Reported measurements

composition, source, unit cell
NaBH8O7 (P-1), measured, a = 6.837 Å
LiAlAg2 (Fm-3m), measured, "a = 6.316 Å, 15.74 Å³ per atom"
"Cu2ZnGe0.7Si0.3Se4 (I-42m, 295 K)", measured, a = 5.6 Å
"C8H6O5Zn (C2/c, 293 K)", measured, 10.34 Å³ per atom
"AgCrO2 (R-3m, delafossite)", measured, a = 2.984 Å
"PbCl4 (C2/c, 150 K)", measured, 30.40 Å³ per atom
"CeSnPt (Pnma, powder)", measured, "a = 7.469 Å, b = 4.629 Å, c = 8.019 Å"
"CsFe2Se3 (Cmcm, powder, 300 K)", measured, c = 5.69 Å
"CuH10C3O8 (P-1, 293 K)", measured, 8.66 Å³ per atom
Zn2CuAs2O8 (P-1), measured, 12.06 Å³ per atom
"SrH12C6S4O8F6 (C2/c, 143 K)", measured, 12.12 Å³ per atom
"Mn6ZnInN2 (Pm-3m, 10 K)", measured, a = 3.947 Å
La2Ti2O7 (Pna21), measured, "a = 25.745 Å, b = 7.81 Å, c = 5.547 Å, 12.67 Å³ per atom"
"BaB2O4 (R3c, 123 K)", measured, "a = 12.587 Å, c = 12.709 Å, 13.84 Å³ per atom"
ZrHg3Se2Br6 (P21/c), measured, 29.88 Å³ per atom
"BaB2O4 (R3c, 293 K)", measured, "a = 12.531 Å, c = 12.721 Å, 13.73 Å³ per atom"
"Rb2WO4 (C2/m, powder, 290 K)", measured, "a = 12.834 Å, b = 6.283 Å, c = 7.851 Å"
Ba3Ce2C5O15F2 (C2/m), measured, 13.35 Å³ per atom
NaErS2 (R-3m), measured, "a = 3.939 Å, c = 19.98 Å"
"CoH12Br2O14 (P-3m1, 296 K)", measured, "a = 7.891 Å, c = 5.663 Å, 10.53 Å³ per atom"
Na2YAgCl6 (R-3), measured, "a = 6.917 Å, c = 18.539 Å"
CaO (Fm-3m), measured, "a = 4.805 Å, 13.87 Å³ per atom"
K2H2RuO5 (P212121), measured, "a = 6.699 Å, b = 8.031 Å, c = 10.616 Å, 14.28 Å³ per atom"
"BiVO4 (C2/c, monoclinic clinobisvanite, I2/b setting)", measured, "a = 5.194 Å, b = 5.09 Å, c = 11.697 Å"
"C14H24N2O4 (P21/c, 150 K)", measured, b = 5.588 Å
KRh2P2 (I4/mmm), measured, a = 3.884 Å
Mn2GeC9IO9 (P21/c), measured, 17.12 Å³ per atom
"C6S2N3F8 (P-1, 173 K)", measured, 13.54 Å³ per atom
Ca2PClO4 (Pbcm), measured, "a = 6.185 Å, b = 6.983 Å, c = 10.816 Å, 14.60 Å³ per atom"
Li2MnF5 (C2/c), measured, 10.62 Å³ per atom
TiNi (P-3), measured, "a = 7.341 Å, c = 5.27 Å, 13.66 Å³ per atom"
"GdCo2Si2 (I4/mmm, tetragonal ThCr2Si2 type)", measured, "a = 3.911 Å, c = 9.803 Å"